AgTlS₂ is characterized by a band gap of 1.1 eV. Ag0.65Bi0.45I2 is a semiconductor with a band gap of around 1.5 eV.